Table 7. Band gap of some solids
Material	E_g (eV)
BaZr0.84Fe0.16O3	3.0
ZnMn₂O₄	1.7
BiOIO₃	3.2
KVO₃	3.1